The band gap is 0 eV for BiLa, 0 eV for GeIrLa, 0 eV for LaFe₄As₁₂, 0 eV for LaPt₅, 2.28 eV for LaS0.254Se0.746F and 1.6 eV for LaRhO₃.